The band-gap energy is 1.5 eV for thallium pentasulfide (Tl2S5) and 2.35 eV for Rb6Ta4S25.